{"formula": "Mg3N2 (Ia-3, film, 100 nm, optical transmission, 300 K)", "source": "experimental", "band gap [eV]": 2.88}
{"formula": "ZnSnP2 (I-42d, chalcopyrite)", "source": "experimental", "band gap [eV]": 1.6}
{"formula": "GaN (P63mc, film, photoluminescence, 10 K)", "source": "experimental", "band gap [eV]": 3.45}
{"formula": "PbWO4 (I41/a, thermoluminescence and photocurrent)", "source": "experimental", "band gap [eV]": 4.7}
{"formula": "Sb2S3 (Pnma, film, crystalline (stibnite), spectroscopic ellipsometry, 300 K)", "source": "experimental", "band gap [eV]": 1.8}
{"formula": "Li2MgSnSe4 (Pmn21, powder, orthorhombic diamond-like, UV-vis-NIR diffuse reflectance, 300 K)", "source": "experimental", "band gap [eV]": 2.62}
{"formula": "BaSrTa2(NO2)2 (Pm-3m, diffuse reflectance)", "source": "experimental", "band gap [eV]": 1.95}
{"formula": "C10H8 (P21/c, upper end of the quoted range of measured gaps)", "source": "experimental", "band gap [eV]": 5.5}
{"formula": "Ga2O3 (Fd-3m, nanostructure, UV-vis absorption)", "source": "experimental", "band gap [eV]": 4.4}
{"formula": "ZnGeP2 (I-42d, absorption edge and electroreflectance)", "source": "experimental", "band gap [eV]": 2.0}
{"formula": "SnZrSe3 (Pnma, powder, orthorhombic needle-like phase, diffuse reflectance)", "source": "experimental", "band gap [eV]": 1.07}
{"formula": "HoNbO4 (C2/c, powder, monoclinic fergusonite, UV-vis diffuse reflectance)", "source": "experimental", "band gap [eV]": 4.93}
{"formula": "HgGa2Se4 (I-4, powder, diffuse reflectance, 295 K)", "source": "experimental", "band gap [eV]": 1.8}
{"formula": "ZnO (P63mc, film, optical band gap)", "source": "experimental", "band gap [eV]": 3.27}
{"formula": "Hg3(SI)2 (Imma, powder, UV-vis diffuse reflectance, 298 K)", "source": "experimental", "band gap [eV]": 2.25}
{"formula": "Sn0.94V0.06S2 (P-3m1, UV-Vis optical absorption)", "source": "experimental", "band gap [eV]": 2.28}
{"formula": "YTiO3 (Pnma, absorption onset, 4 K)", "source": "experimental", "band gap [eV]": 0.6}
{"formula": "CdGeAs2 (I-42d)", "source": "experimental", "band gap [eV]": 0.57}
{"formula": "In2HgS4 (Fd-3m, optical transmission, 10 K)", "source": "experimental", "band gap [eV]": 1.67}
{"formula": "K2Ti4O9 (C2/m, optical absorption edge)", "source": "experimental", "band gap [eV]": 3.54}
{"formula": "Mg0.0772Ga1.9228O3 (C2/m, beta (monoclinic), UV-vis absorption, 300 K)", "source": "experimental", "band gap [eV]": 5.04}
{"formula": "Si0.096Ge0.882Sn0.022 (Fd-3m, diamond-type random alloy, photoluminescence, 293 K)", "source": "experimental", "band gap [eV]": 0.74}
{"formula": "Sr1.96Ca0.04NiWO6 (I4/m, diffuse reflectance)", "source": "experimental", "band gap [eV]": 3.12}
{"formula": "Ga0.68In0.32As0.28Sb0.72 (F-43m, 300 K)", "source": "experimental", "band gap [eV]": 0.45}
{"formula": "CdS (P63mc, film, optical transmission)", "source": "experimental", "band gap [eV]": 2.34}
{"formula": "KSnSb (P63mc, powder, diffuse reflectance)", "source": "experimental", "band gap [eV]": 0.54}
{"formula": "Cu2BaSnS4 (P31, film, trigonal P31, optical transmission with Elliott fit, 300 K)", "source": "experimental", "band gap [eV]": 2.12}
{"formula": "SnO2 (P42/mnm, nanostructure, rutile (cassiterite), UV-Vis diffuse reflectance, 300 K)", "source": "experimental", "band gap [eV]": 3.61}
{"formula": "Ga2O3 (C2/m, film, beta (monoclinic), UV-Vis transmission and reflection)", "source": "experimental", "band gap [eV]": 5.01}
{"formula": "SiC (F-43m, 3-layer polytype, optical)", "source": "experimental", "band gap [eV]": 2.39}
{"formula": "Cu0.735Ga0.71Ge0.285S2 (I-42d, diffuse reflectance, 295 K)", "source": "experimental", "band gap [eV]": 2.11}
{"formula": "CuGa0.35In0.65Te2 (I-42d, optical absorption)", "source": "experimental", "band gap [eV]": 1.12}